The band gap of Cs3Bi2Br6.75Cl2.25 is 2.67 eV.

The valence and conduction bands of Cs2SnCl2.97Br3.03 are separated by approximately 3.59 eV.

Cs2InP2S7 possesses a band gap of approximately 3.24 eV.

CsInSn2S6 has a band gap of approximately 2.47 eV.